ZrV2O7
Gap: 2.05 eV

Cu3O4V
Gap: 1.17 eV

Li2SnTeO6
Gap: 4.0 eV

LaBi2ClO4
Gap: 2.79 eV

BaO3Os
Gap: 0 eV

NbO2
Gap: 0.88 eV

SrSnO3
Gap: 4.16 eV

Ba2DySbO6
Gap: 4.52 eV

Y2O3
Gap: 5.6 eV

Bi2FeCrO6
Gap: 1.5 eV